Nd4Se3O4
Band gap: 1.87 eV

NdSe
Band gap: 0 eV

NdFeO3
Band gap: 2.06 eV

NdMo6Se8
Band gap: 0 eV